Table 9. Band gap of some solids
Material	Eg (eV)
RbSmGeSe4	2.2
Rb7Sb3Cl16	3.27
Rb2Hg6S7	1.55
Rb3Bi2Br9	2.62
Rb6(PS5)(P2S10)	2.3
RbPb2Br5	3.51
RbCuZrSe3	0.95
RbTaN2	2.5
rubidium lanthanum tantalate (RbLaTa2O7)	3.88
Rb2Cd(SeO3)2	4.75